| Compound | Band gap (eV) |
|---|---|
| CoNb3S6 | 0 |
| OsNb | 0 |
| Bi2GaNbO7 | 2.75 |
| Nb4AlC3 | 0 |
| CuNbN2 | 1.3 |
| ScNbO4 | 4.8 |